With a band gap of 2.5 eV, Cd(LuS2)2 is a semiconductor. $E_g$(Na0.3K0.7Ag2PS4) = 2.89 eV.